The band gap is 0.43 eV for CoP3, 4.6 eV for LiCoPO4, 2.5 eV for CoCr2O4, 0 eV for Ce2CoIn8, 0.6 eV for CoGeTe, 0 eV for CoAl, 2.77 eV for Sr2CoGe2S6O, 0.23 eV for CoSb3, 0.5 eV for CuCrSnSe4 and 0 eV for Cr2GeC.